Tl3AsSe3 possesses an energy gap of approximately 1.3 eV.

The energy gap of RuPAs (0.8 eV) is narrower than that of AsSBr (2.5 eV).

The accepted value for the energy gap of KHgAs is about 0.14 eV.